The bandgap of Zn3In2S6 is about 2.81 eV.

MnC2(SN)2 exhibits a bandgap of 4.2 eV.

What is the bandgap of Ba2ZnS3? It is around 3.18 eV.

The conduction band of CdSnSCl2 lies around 2.87 eV above its valence band.

Cu6PS5Cl is a semiconductor with a bandgap of approximately 2.22 eV.

Cu3LuS3 is a semiconductor with a bandgap of 1.5 eV.